(Al0.11Ga0.89)2O3 has a 4.88 eV bandgap.

CsGaSnS₄ possesses a bandgap of 3.02 eV.

LuGa₃ has a bandgap of 0 eV. It is a metal.

The bandgap of AgGaSiSe₄ is 2.63 eV.

FeAs has a bandgap of 0 eV. It is a metal.

YbFe₂Al₁₀ is a metal, with no bandgap.